The valence and conduction bands of Zn4B6O13 are separated by about 5.8 eV. The band gap in In2Ge2O7 amounts to 4.43 eV. Consider Li3PO4, which has a band gap of 8.0 eV. NiAg2O2 has a band gap of 0 eV. It is a metal. Going from CdGa2O4 to SmTaO4, the band gap rises from 3.5 eV to 3.68 eV.